ZnGeAs2 is known to have a band gap of approximately 1.15 eV.

CsGeI3 is a semiconductor. Its band gap is 1.6 eV.

For V3Ge2, the band gap is zero.

Consider Tl2GeSe3, which has a band gap of around 1.7 eV.

With a band gap of 1.92 eV, RbTaGeS5 is a semiconductor.

K2FeGe3Se8 has a band gap of approximately 1.95 eV.

CsGeB3O7's band gap is around 5.76 eV.

Li0.5Zn0.5Ge1.5Ga0.5N3 possesses a band gap of 3.27 eV.

It takes 4.68 eV to lift an electron across the band gap of Zn2GeO4.

How wide is the band gap in Ca2GeGa2S6O? It's 3.15 eV.